What is the band gap of CeRu4As12? It is around 0.1 eV. The band gap of CeRuSi3 is 0 eV, as it is metallic. The band gap of CeRhSi3 is 0 eV, as it is metallic. How wide is the band gap in CeYbS3? It's around 1.3 eV.